Li2MnO3
Band gap: 2.17 eV

Pb5(VO4)3Cl
Band gap: 2.99 eV